Another example is Bi(SbTe₂)₃, with a band gap of 0.17 eV.

The accepted value for the band gap of FeSb₂Te is about 0.27 eV.

The band gap of Tl₃SbS₃ is 1.8 eV.

For Na₃Sb, the band gap is 1.1 eV.

Consider InAs0.4Sb0.6, which has a band gap of about 0.1 eV.

The conduction band of Ga0.75In0.25Sb lies approximately 0.5 eV above its valence band.

Al0.4Ga0.6Sb exhibits a band gap of about 1.16 eV.

CrSb has no band gap: it is a metal.

Cs3Bi0.96Sb1.04Br9 has a 2.47 eV band gap.

What is the band gap of U₃Ni₃Sb₄? It is 0.27 eV.